Experimental results

[experimental] H6PtC4S6 (P21/c, 100 K): unit cell = 14.90 Å³ per atom
[experimental] Mn3RhSi (P213): unit cell = a = 6.45 Å
[experimental] KFe2S3 (Cmcm): unit cell = a = 9.041 Å, b = 11.03 Å, c = 5.418 Å, 22.51 Å³ per atom
[experimental] SrBi6P4O20 (P-1, 293 K): unit cell = 13.59 Å³ per atom
[experimental] NbCo2B (P21/c): unit cell = a = 9.19 Å, b = 6.426 Å, c = 6.314 Å
[experimental] MgCr2O4 (I41/amd): unit cell = a = 5.892 Å, c = 8.317 Å, 10.31 Å³ per atom
[experimental] Ti1.02C0.49N0.48Zn0.01 (Fm-3m): unit cell = a = 4.285 Å
[experimental] C4H4ON2S (P21/c, 100 K): unit cell = 10.84 Å³ per atom
[experimental] Cs2NaCeCl6 (Fm-3m, powder): unit cell = a = 10.946 Å
[experimental] K2Ni2TeO6 (P63/mcm, powder, P2-type honeycomb layered, hexagonal, 298 K): unit cell = a = 5.261 Å, c = 12.467 Å
[experimental] NaLa2OsO6 (P21/c, 294 K): unit cell = 13.38 Å³ per atom
[experimental] Ti3GaP5H9C5NO22 (P21, 110 K): unit cell = 10.40 Å³ per atom
[experimental] Sr2IrO4 (I41/a, tetragonal layered perovskite, 100 K): unit cell = a = 5.485 Å, c = 25.775 Å
[experimental] CaSiO3 (C2/c): unit cell = 13.28 Å³ per atom
[experimental] SrFeO2.979 (Pm-3m): unit cell = a = 3.85 Å
[experimental] C11H7BrO3 (P-1, 300 K): unit cell = 11.71 Å³ per atom
[experimental] Ba0.35K0.65SbO3 (Pm-3m): unit cell = a = 4.067 Å
[experimental] SrSn4 (Cmcm, 293 K): unit cell = a = 4.618 Å, b = 17.372 Å, c = 7.06 Å, 28.32 Å³ per atom
[experimental] C10H8CdI2N2 (Cmmm, 240 K): unit cell = a = 11.83 Å, b = 13.15 Å, c = 4.167 Å, 14.09 Å³ per atom
[experimental] Nd2Sn2O7 (Fd-3m, powder): unit cell = a = 10.567 Å
[experimental] Lu0.99Bi0.01VO4 (I41/amd): unit cell = a = 7.027 Å, c = 6.234 Å
[experimental] NaYS2 (R-3m): unit cell = a = 3.96 Å
[experimental] Bi2Te3 (R-3m, rhombohedral alpha, hexagonal setting): unit cell = a = 4.383 Å
[experimental] Ti3GeC2 (P63/mmc, powder): unit cell = a = 3.09 Å, c = 17.764 Å
[experimental] Ba3Nb2NiO9 (P-3m1, powder): unit cell = a = 5.751 Å
[experimental] HgTe (F-43m): unit cell = a = 6.453 Å
[experimental] LiH2N (I-4): unit cell = a = 5.037 Å, c = 10.278 Å
[experimental] YTiO3 (Pnma, 295 K): unit cell = c = 5.331 Å
[experimental] NH7PbC3O2Br2 (P21/c, 82 K): unit cell = 12.67 Å³ per atom
[experimental] CsAgCl2 (Cmcm): unit cell = a = 4.374 Å, b = 19.199 Å, c = 5.685 Å, 29.84 Å³ per atom
[experimental] Co2SiO4 (Pnma, 2 K): unit cell = a = 10.286 Å, b = 5.987 Å, c = 4.779 Å, 10.51 Å³ per atom
[experimental] Lu4Ge6Ru7 (Im-3m): unit cell = a = 8.239 Å, 16.45 Å³ per atom